Bandgap
- K₁₀Zn₄Ge₄S₁₇: 3.34 eV
- Na₂ZnSn₂S₆: 2.71 eV
- Zn₃(PS₄)₂: 3.3 eV
- ZnSnP₁₄: 1.6 eV
- lithium zinc nitride: 1.98 eV
- Cd0.37Zn0.63Se: 2.23 eV